Zinc monosulfide has a band gap of about 3.67 eV.

With a band gap of 2.9 eV, Zn2In2O5 is a semiconductor.

The valence and conduction bands of lithium zinc arsenide are separated by 1.51 eV.

The valence and conduction bands of Sr2ZnTeO6 are separated by about 4.14 eV.